| Compound | $E_g$ (eV) |
|---|---|
| CsPb2Cl0.93Br4.07 | 3.88 |
| Cs3Bi2Br6.75Cl2.25 | 2.67 |